Values from experiment

[experimental] AgH3C4IN (P-1, powder, diffuse reflectance): optical gap = 2.9 eV
[experimental] Rb2Gd4Cu4S9 (C2/m, at an unstated temperature, by diffuse reflectance): optical gap = 1.9 eV
[experimental] KCa2Nb3O10 (P21/m, at an unstated temperature): optical gap = 3.5 eV
[experimental] WS2 (P63/mmc, few layer, 2 layers, bilayer, photoluminescence, 300 K): optical gap = 1.7 eV
[experimental] Sn0.875Mn0.125O2 (P42/mnm, doped, rutile (cassiterite), optical absorption, 300 K): optical gap = 3.5 eV
[experimental] LiNbO3 (R3c, optical absorption): optical gap = 3.8 eV
[experimental] Mg0.9Ti1.1N2 (Fm-3m, 75 nm, transmission and reflection): optical gap = 2.3 eV
[experimental] Na2Ca2(CO3)3 (Amm2, powder, UV cutoff edge in diffuse reflectance): optical gap = 6.0 eV
[experimental] Sn0.925Mn0.075O2 (P42/mnm, doped, rutile (cassiterite), optical absorption, 300 K): optical gap = 3.6 eV
[experimental] Cu(OH)Cl (P21/c, roughly, taking the absorption edge as indirect, at room temperature, by optical absorption, on a powder): optical gap = 2.4 eV
[experimental] LaH2.9 (Fm-3m, film, fit of optical transmission edge): optical gap = 1.9 eV
[experimental] Br6Pb4Se (Imm2, at an unstated temperature): optical gap = 2.6 eV
[experimental] PuO2 (Fm-3m, give or take 0.1, from a fit that assumes a direct gap, at room temperature, by optical absorption, on an epitaxial film): optical gap = 2.8 eV
[experimental] MoSSe (P3m1, monolayer, Janus 1H monolayer, photoluminescence, 77 K): optical gap = 1.8 eV
[experimental] Rb2TeI6 (P4/mnc, diffuse reflectance, 300 K): optical gap = 1.5 eV
[experimental] Sr2Sb2O7 (Imma, from a Tauc plot, at an unstated temperature, by diffuse reflectance, on a powder): optical gap = 4.3 eV
[experimental] SiO2 (P42/mnm, optical absorption threshold, 290 K): optical gap = 8.8 eV
[experimental] LaVO3 (Pnma, at an unstated temperature): optical gap = 1.1 eV
[experimental] Ba2In2O5 (Ima2, at an unstated temperature, by diffuse reflectance spectroscopy, on a polycrystal): optical gap = 2.9 eV
[experimental] Gd1.9Tb0.1O2S (P-3m1, doped, hexagonal, UV-vis diffuse reflectance): optical gap = 4.0 eV
[experimental] WSe2 (P63/mmc, few layer, 2 layers, 2H, photoluminescence, 300 K): optical gap = 1.5 eV
[experimental] Yb2O3 (Ia-3, film, cubic bixbyite, UV-vis transmittance): optical gap = 5.5 eV
[experimental] WSe2 (P63/mmc, few layer, 2 layers, trigonal prismatic layered, micro-photoluminescence, 300 K): optical gap = 1.5 eV
[experimental] Ca2ZnN2 (I4/mmm, roughly, an indirect gap, at 300 K, by diffuse reflectance, on a polycrystal): optical gap = 1.6 eV